{"formula": "InAs (F-43m, 300 K): onset of the polymorphic transition under compression", "source": "experimental", "value [GPa]": 6.5}
{"formula": "TiSi2 (Fddd, powder, 295 K): Resistance of C54 TiSi2 to volume compression, -V dP/dV at zero pressure, from a Birch-Murnaghan fit to pressure-volume data up to about 52 GPa at room temperature (positive: the volume shrinks under pressure)", "source": "experimental", "value [GPa]": 155}
{"formula": "Cr2HgS4 (Fd-3m, 300 K): Approximate hydrostatic pressure at which the Eg Raman mode of cubic HgCr2S4 splits and the Raman intensity drops at 300 K, attributed to the Fd-3m to tetragonal I41/amd transition (which X-ray diffraction places at 20 GPa)", "source": "experimental", "value [GPa]": 13}
{"formula": "GaAs (F-43m, film): Elastic constant C11 of AlxGa1-xAs, found not to change as Al replaces Ga from x = 0.1 to 1.0 (the common value, not a shift)", "source": "experimental", "value [GPa]": 118.9}